For NaSbSe2, the bandgap is approximately 1.3 eV.

Another example is YVSe2O8, with a bandgap of 2.7 eV.

The bandgap in HgIn2Se4 amounts to around 1.45 eV.

The conduction band of BaGdCuSe3 lies 1.96 eV above its valence band.